Experimental results

Si (Fd-3m, a conductivity mass) by measurement -> electron mass 0.26 mₑ